Table 7. Forbidden gap of some solids
Material	E_g (eV)
BiYWO6	2.71
Y4GaSbS9	2.06
LaS3Y	2.0
Ba2YInTe5	1.36
YTOS	1.9
YRh4B4	0